Some typical values of the bandgap are 1.1 eV for LuMnO3, 0 eV for Os2Lu, 0 eV for Lu(FeGe)2, 0 eV for LuCo2, 0 eV for LuSi and 1.56 eV for PrLuSe3.